BiTeCl and Cs3Sb1.48Bi0.52Cl9 have band gaps of 0.7 and 2.83 eV, respectively.

Ba₃FeS₄Cl possesses a band gap of 1.65 eV.

With a band gap of about 3.49 eV, NaBa₄Ge₃S₁₀Cl is a wide-gap material.

CsCl has a 8.3 eV band gap.

RbZn₂BO₃Cl₂ exhibits a band gap of approximately 6.26 eV.